Reported measurements

[lab-measured] CuFeS2 (I-42d, powder, chalcopyrite, tetragonal, 4.2 K): unit cell = a = 5.286 Å, c = 10.419 Å
[lab-measured] C2H5N9Te (P21/c, 200 K): unit cell = 12.41 Å³ per atom
[lab-measured] PrGa (Cmcm): unit cell = a = 4.452 Å, b = 11.331 Å, c = 4.195 Å, 26.45 Å³ per atom
[lab-measured] BaSbF5 (Pbcm): unit cell = a = 4.676 Å, b = 9.313 Å, c = 11.213 Å, 17.44 Å³ per atom
[lab-measured] Fe3S4 (Fd-3m): unit cell = a = 9.876 Å, 17.20 Å³ per atom
[lab-measured] CaHBr (P4/nmm, powder): unit cell = a = 3.871 Å
[lab-measured] SiO2 (C2/c): unit cell = a = 7.146 Å, b = 12.392 Å, c = 7.178 Å
[lab-measured] Bi2Ge0.2Si0.8O5 (Cmc21): unit cell = a = 15.323 Å, b = 5.475 Å, c = 5.373 Å